Reported measurements

composition, source, unit cell
CeNi4Ga (P6/mmm), measured, a = 4.95 Å
"Cu2PbGeS4 (P31, powder)", measured, "a = 6.13 Å, c = 15.33 Å"
"Pb8Ba(Si2O7)3 (R-3c, powder)", measured, "a = 10.17 Å, c = 38.91 Å"
"H14C6SN8O10 (C2/c, 150 K)", measured, 9.1 Å³ per atom
SrSiO3 (P-1), measured, "a = 6.87 Å, b = 6.89 Å, c = 9.72 Å"
NiCoCr (Fm-3m), measured, a = 3.57 Å
Gd4Zn5Ge6 (Cmc21), measured, "a = 4.25 Å, b = 18.66 Å, c = 15.42 Å"
Au2S (Pn-3m), measured, a = 5.02 Å
"NaV2O5 (Pmmn, 295 K)", measured, "a = 3.61 Å, b = 11.31 Å, c = 4.8 Å, 12.2 Å³ per atom"
"SrLi3GaO4 (P-1, triclinic ordered variant of UCr4C4 type, 296 K)", measured, "a = 5.82 Å, b = 7.38 Å, c = 9.8 Å"
TbGa2 (P6/mmm), measured, "a = 4.21 Å, c = 4.09 Å, 20.9 Å³ per atom"
ScPt (Pm-3m), measured, "a = 3.27 Å, 17.5 Å³ per atom"